Bi(SbTe₂)₃
Band gap: 0.17 eV

Ca₅Sb₂(NH)₂
Band gap: 1.88 eV

RbV₃Sb₅
Band gap: 0 eV

Sb₂Os
Band gap: 0.2 eV

EuRu₄Sb₁₂
Band gap: 0 eV

CsSbS₆
Band gap: 2.25 eV

thallium antimony sulfide (TlSbS₂)
Band gap: 1.56 eV

TlSbSe₂
Band gap: 0.82 eV

Tl₇Sb₂
Band gap: 0 eV

Ca₅Ga₂Sb₆
Band gap: 0.43 eV